The band gap of PrFe₄As₁₂ is 0 eV, as it is metallic.

What is the band gap of praseodymium ruthenate? It is around 0.25 eV.

Another example is Pr₂TeO₂, with a band gap of approximately 2.6 eV.

The band gap of Pr0.5Sr0.5MnO3 is 0.3 eV.

Take the band gap of PrO₂ to be about 2.0 eV.

Praseodymium monosilicide is metallic, so its band gap is 0 eV.

How wide is the band gap in praseodymium sesquioxide (Pr₂O₃)? It's 3.8 eV.

Praseodymium scandate (PrScO₃) is characterized by a band gap of approximately 4.74 eV.

Praseodymium is a metal, with no band gap.

For Pr₄Se₃O₄, the band gap is 1.87 eV.